| Material | Eg (eV) |
|---|---|
| LaLuO₃ | 5.6 |
| AgLa₃GeS₇ | 2.5 |
| CsLa₂Ti₂NbO₁₀ | 3.85 |
| La₃InO | 0 |
| La₃WO₆Cl₃ | 3.84 |
| LaPb₃ | 0 |
| LaAg | 0 |
| B₂LaRh₃ | 0 |
| LaRuSi₃ | 0 |
| La₂C₃ | 0 |